ErNi2B2C is a metallic conductor, and has no band gap.

Dy(FeGe)2 is a metallic conductor, and has no band gap.

The conduction band of DyV2BiO8 lies around 2.66 eV above its valence band.

How wide is the band gap in CsCdDySe3? It's 2.57 eV.

DyOCl is an insulator with a band gap of 5.72 eV.

Dy2O3 has a 5.0 eV band gap.